| Material | Bandgap (eV) |
|---|---|
| ZnSe0.5Te0.5 | 2.3 |
| In8S2.82Te12.18 | 1.12 |
| PbGd2Te4 | 0.46 |
| CsTe2O6 | 1.36 |
| Cs2TeI6 | 1.5 |
| BiGaTeO6 | 3.49 |